The band gap is 0 eV for RhTe2, 0 eV for AgTe4Au, 1.3 eV for MnTe, 0 eV for CoTe2, 1.72 eV for Cd0.9Be0.1Te, 0.4 eV for Hg2GeTe4, 0.16 eV for Cd0.2595Hg0.7405Te, 3.8 eV for TeO2, 0.25 eV for Ag2GeTe3 and 3.9 eV for Ca2CdTeO6.